Measured properties

By experiment, one obtains for ZrRe2 (P63/mmc, from the heat capacity, on a polycrystal) a superconducting temperature of 6.5 K.

By experiment, one obtains for LaSn3 (Pm-3m, roughly) a superconducting temperature of 6.4 K.

By experiment, one obtains for LiPd2Ge (Fm-3m) a superconducting temperature of 2 K.

By experiment, one obtains for Li (R-3m, roughly) a superconducting temperature of 0.0004 K.